Consider Gd2InSbO7, which has a bandgap of about 2.9 eV.

MnO2 (β)'s bandgap is 0.26 eV.

The bandgap of CoCr2O4 (2.5 eV) is narrower than that of Sr2MgMoO6 (2.7 eV).